compound & method & value [A^3] \\
\hline
CN (Pnnm): Unit-cell volume (4 CN, absolute value) of Pnnm CN compressed to 72 GPa, down from 49.30 Å3 at 1 bar & experiment & 42.36 \\
C2H2Cl4 (P21/c, 295 K): Unit-cell volume (four molecules) of beta-1,1,1,2-tetrachloroethane, P21/c, under a pressure of 1.05 GPa at 295 K; an absolute value, which falls as pressure rises & experiment & 564.6 \\
MgSO4 (Cmcm, powder, 295 K): Unit-cell volume (four formula units) of alpha-MgSO4 under a hydrostatic pressure of 6.36 GPa at room temperature, down from 265.55 A^3 at zero pressure & experiment & 245.7 \\